Gallium orthophosphate (GaPO4) is an insulator with a band gap of 7.1 eV. Consider lithium zinc phosphide, which has a band gap of 2.04 eV. ZnPS3 has a 3.4 eV band gap. The valence and conduction bands of SrZn2P2 are separated by 1.7 eV.